The energy gap is 7.08 eV for GdAl3(BO3)4 and 2.2 eV for Fe2O3.